Consider lanthanum lutetium oxide (LaLuO3), which has a gap of approximately 5.6 eV. The conduction band of LaZn3P3 lies approximately 0.4 eV above its valence band. E_g(La2SnSe5) = 1.65 eV. Consider LaYbS3, which has a gap of 1.6 eV. LaFS0.25Se0.75 possesses a gap of about 2.28 eV. La3Ge2S8I's gap is about 3.1 eV. LaAl3Pd2 is metallic, so its gap is 0 eV. GeIrLa has no gap: it is a metal. The conduction band of La5Ti2CuS5O7 lies 1.9 eV above its valence band. Sr0.93La0.07TiO3 is known to have a gap of 3.15 eV.